Reported measurements

RbI (Fm-3m, 295 K): RbI mole fraction at the I-rich edge of the RbI-RbBr miscibility gap at room temperature; at equilibrium up to 18% of the I in RbI can be replaced by Br in a single rock-salt phase | experimental | value 0.82 mole fraction RbI